For Tl3AsS4, E_g = 1.8 eV.

Ba2AsSbSe5's band gap is about 1.43 eV.

The band gap of Nb3As is 0 eV, as it is metallic.

The band gap of GaP0.8As0.2 is around 2.2 eV.

The valence and conduction bands of GaAs0.25Sb0.75 are separated by 0.68 eV.

MoAs2 is a metallic conductor, and has no band gap.